Measured properties

[measured] AlCuSe2 (I-42d, film): Activation energy (height above the valence band) of the acceptor in the Zn-related donor-acceptor pair emission at 2.51 eV in lightly Zn-doped CuAlSe2: value = 0.23 eV
[measured] AlFe3 (Fm-3m): Effective formation enthalpy of one thermal vacancy in D03-ordered Fe-Al (Fe3Al phase), from positron annihilation; positive means that forming the vacancy costs energy; attributed to single vacancies, sublattice not stated: value = 0.91 eV
[measured] BaO (Fm-3m): Photon energy of the optical absorption band attributed to electrons trapped at oxygen vacancies (F-type centres) in BaO crystals coloured blue by excess metal: value = 2 eV
[measured] BaTiO3 (Pm-3m): Band gap of BaTiO3 after the change from cubic to tetragonal P4mm, at room temperature, for light polarised perpendicular to the ferroelectric c axis (the gap itself, not a shift; estimated from an exponential absorption edge): value = 3.27 eV
[measured] In (I4/mmm, polycrystal): Measured work function (vacuum level minus Fermi level) of a polycrystalline indium surface, not resolved by crystal face: value = 4.12 eV
[measured] CaF2 (Fm-3m): Activation energy for reorientation of the pair of Gd3+ on a Ca site and its nearest-neighbour interstitial F- (tetragonal centre), by jumps of the interstitial, in CaF2 with 0.01 to 0.27 mol% GdF3: value = 0.44 eV
[measured] SrO (Fm-3m, film): Exchange splitting of the N 1s core level (singlet minus triplet binding energy), attributed to a local spin-1/2 moment on N, in SrO with 13% of the O replaced by N: value = 1.84 eV
[measured] Cu3Au (Pm-3m): Formation energy of one vacancy in Cu3Au, approximate (positive = energy cost); from electrical resistivity, which does not tell Cu-site from Au-site vacancies: value = 1 eV